LiAsSe₂ is a semiconductor with a band gap of approximately 1.06 eV. The accepted value for the band gap of NdZnAsO is around 1.9 eV. The band gap is 2.21 eV in K₃Ta₂AsS₁₁, against 1.8 eV in Rb₇NbAs₄. For PdPAs, $E_g$ = 0.45 eV. The band gap of Sn₄As₃ is 0 eV, as it is metallic.